The band gap of Li₂ZrTeO₆ is 4.06 eV. Li₂ZnSiS₄ has a 3.9 eV band gap. LiGaS₂ has a 4.15 eV band gap. The band gap of Li₂SnS₃ is 2.38 eV. LiF is an insulator. Its band gap is 13.7 eV. LiVO₃ is characterized by a band gap of 3.1 eV.